CuGa0.95In0.05Se2 exhibits a bandgap of around 1.65 eV.

Take the bandgap of gallium(II) telluride (GaTe) to be 1.66 eV.

Take the bandgap of Ba₂YGaTe₅ to be 1.08 eV.

Eg(copper thiogallate (CuGaS₂)) = 2.43 eV.

GaHf₂ is a metal, with no bandgap.

Another example is YGG (Y₃Ga₅O₁₂), with a bandgap of 6.6 eV.

Consider CdGa₂S₂Se₂, which has a bandgap of around 2.67 eV.

Strontium gallate (SrGa₂O₄) is a wide-gap material. Its bandgap is 4.7 eV.

It takes around 3.57 eV to lift an electron across the bandgap of lithium gallium diselenide (LiGaSe₂).

Eg(Sr₂GaO₃CuS) = 2.43 eV.